The band gap is 0 eV for NbN, 0 eV for LaNi₂AsN, 2.4 eV for CaTaO₂N, 3.5 eV for HfNCl, 5.25 eV for Ba₃Si₆O₁₂N₂ and 1.63 eV for SrTiN₂.